CsDyZnS₃ is known to have a band gap of about 3.84 eV. CuP₂ is a semiconductor. Its band gap is approximately 1.55 eV.